Another example is GdFeO3, with a band gap of 2.21 eV. Co2GeO4 has a 3.16 eV band gap. BiNiO3's band gap is around 1.1 eV. Sr2ScO3F is an insulator. Its band gap is approximately 5.38 eV. Another example is Li2RuO3, with a band gap of approximately 0.11 eV. Take the band gap of Bi2ZnOB2O6 to be around 3.03 eV.